The bandgap is 3.2 eV for BiOIO3 and 4.13 eV for HgSO4.